K2CdSnS4 is a semiconductor with a band gap of about 2.2 eV.

For Mo6S6Br2, the band gap is zero.

Cadmium thiochromite (E_g = 1.6 eV) is a semiconductor.

For CsLaGeS4, E_g = 3.6 eV.

CsHfCuS3 has a band gap of around 1.7 eV.

K2Hg3Ge2S8 has a wider band gap (2.7 eV) than Pb9As4S15 (1.6 eV).

Ca2SnS4 (E_g = 2.32 eV) is a semiconductor.

KAgCdS2 is a semiconductor. Its band gap is about 1.92 eV.

With a band gap of approximately 4.35 eV, Sr2SiS4 is a wide-gap material.